Laboratory data

By experiment, one obtains for ErCuSi (P63/mmc) a Néel temperature of 7 K.

By experiment, one obtains for CeGaPt (Pnma, by magnetic susceptibility) a Néel temperature of 2.9 K.

Measurements on Eu5Sn2As6 (Pbam, the upper of two close transitions, from the heat capacity, on a single crystal) yield a Néel temperature of 10.3 K.

By experiment, one obtains for Ga12PdSm2 (P4/nbm, by magnetic measurements, on a single crystal) a Néel temperature of 7.5 K.